What is the bandgap of Hg3AsSe4Br? It is 2.1 eV.

B12As2 is a wide-gap material whose bandgap is about 3.47 eV.